Measured properties

## Ho0.5Dy0.5B2 (P6/mmm)
Experimental results
unit cell: a = 3.285 Å, c = 3.832 Å

## C10H4F2O2S (Pnma, 120 K)
Experimental results
unit cell: c = 3.708 Å

## C3H3Cl (P-1, 154 K)
Experimental results
unit cell: 11.11 Å³ per atom

## ErTl (Pm-3m)
Experimental results
unit cell: a = 3.715 Å, 25.64 Å³ per atom